Niobium triselenide (NbSe3) has a bandgap of 0 eV. It is a metal. The bandgap of niobium monoboride is 0 eV, as it is metallic.